barium titanium selenide
Band gap: 0.2 eV

Ba3SnSb2Se8
Band gap: 0.97 eV

BaFe2Al9
Band gap: 0 eV

Ba2As1.25Sb0.75S5
Band gap: 1.82 eV